Be22Tc is metallic, so its bandgap is 0 eV.

Be has a bandgap of 0 eV. It is a metal.

NbBe12 has a bandgap of 0 eV. It is a metal.

The bandgap of ReBe22 is 0 eV, as it is metallic.

Be22W is metallic, so its bandgap is 0 eV.

TaBe12 is a metal ($E_g$ = 0 eV).